Going from Hg2GeTe4 to Hg3Te2I2, the band gap rises from 0.4 eV to 1.93 eV.

The band gap of Hg3In2Te6 is 0.72 eV.

BaHgGeSe4 is characterized by a band gap of 2.49 eV.